The band gap of AgInGeSe₄ is 1.58 eV.

Ge(SeO₃)₂ is characterized by a band gap of 5.27 eV.

Li₂SrGeS₄ is characterized by a band gap of approximately 3.75 eV.

The band gap of Ag₈GeS₆ is around 1.39 eV.

Li₄CdGe₂S₇ is known to have a band gap of 3.6 eV.

CsLaGeS₄ is a wide-gap material whose band gap is 3.6 eV.